Reported measurements

As measured, InI3O9 (R-3, 293 K) is found to have a unit cell of a = 9.753 Å, c = 14.174 Å, 14.97 Å³ per atom.
As measured, Ni3Sb4(OF)6 (I-43m) is found to have a unit cell of a = 8.078 Å.
As measured, LaTiGe (P4/nmm, powder) is found to have a unit cell of a = 4.157 Å.
BaMg2H8Os (P42/mmc) was studied experimentally, and its unit cell equals a = 4.987 Å, c = 10.863 Å, 11.25 Å³ per atom.